The bandgap is 1.6 eV in NiPS3, against 1.47 eV in CsNiI3.